For NdGaO3, the band gap is 3.8 eV. Consider GaNb4Se8, which has a band gap of approximately 0.12 eV. GaSb has a band gap of 0.7 eV. The band gap of ZnGaTe2 (1.2 eV) is narrower than that of CuGaSe2 (1.68 eV). Co2MnGa is a metal (E_g = 0 eV). The band gap in LiGaS2 amounts to approximately 4.15 eV. Ag0.5Ga0.5Ge0.5Se2 is a semiconductor. Its band gap is approximately 1.86 eV. For Li3GaN2, the band gap is 4.15 eV. Take the band gap of GaAs0.5Sb0.5 to be about 0.81 eV.